Experimental results

When TlAs3PbS6 (Fdd2) is measured, the unit cell is a = 15.476 Å, b = 47.453 Å, c = 5.847 Å, 24.40 Å³ per atom. When CrF2 (P21/c) is measured, the unit cell is b = 4.718 Å. Researchers measured PtLuSb (F-43m, half-Heusler C1b) and found that its unit cell is a = 6.457 Å. When LaNb0.9Sb0.1O4 (C2/c, 293 K) is measured, the unit cell is b = 11.555 Å. Researchers measured MnPt (P4/mmm) and found that its unit cell is a = 2.827 Å, c = 3.669 Å, 14.66 Å³ per atom. Researchers measured C6H5N (P21/c, 90 K) and found that its unit cell is 9.89 Å³ per atom. When ZnH8C5O5 (P21/c, 294 K) is measured, the unit cell is 9.11 Å³ per atom. When YbPtSn (P-62m) is measured, the unit cell is a = 7.378 Å, c = 3.931 Å. When Co2MnAl (Fm-3m) is measured, the unit cell is a = 5.756 Å. When Na2ZnGe2S6 (Cc, 293 K) is measured, the unit cell is 22.68 Å³ per atom. Researchers measured NdIr5 (P6/mmm) and found that its unit cell is a = 5.324 Å, c = 4.332 Å, 17.72 Å³ per atom. When KNa2LiTi2Fe2Si8O24 (Cc, 293 K) is measured, the unit cell is 11.53 Å³ per atom. Researchers measured Sc3OsC4 (C2/m, 293 K) and found that its unit cell is 11.52 Å³ per atom. Researchers measured H6C4N4O (P21/c, 123 K) and found that its unit cell is 9.59 Å³ per atom. Researchers measured CuIn0.79Zn0.21Se2 (I-42d, nanostructure) and found that its unit cell is a = 5.777 Å, c = 11.523 Å. When Ir0.66Co0.34O2 (P42/mnm, film) is measured, the unit cell is a = 4.43 Å, c = 3.07 Å. Researchers measured TiFe (Pm-3m) and found that its unit cell is a = 2.976 Å, 13.18 Å³ per atom. Researchers measured Fe (Im-3m) and found that its unit cell is a = 2.867 Å, 11.78 Å³ per atom. Researchers measured Mn3As (Cmcm) and found that its unit cell is a = 3.788 Å. When ErWClO4 (C2/m) is measured, the unit cell is b = 7.205 Å. When NaRhO2 (R-3m) is measured, the unit cell is a = 3.097 Å, c = 15.527 Å, 10.75 Å³ per atom. When Ti (P63/mmc) is measured, the unit cell is c = 4.688 Å. When Ce3AlN0.95 (Pm-3m) is measured, the unit cell is a = 5.011 Å. Researchers measured Fe61.2Cr15.3Co23.1W0.4 (Im-3m, BCC solid solution (alpha)) and found that its unit cell is a = 2.87 Å.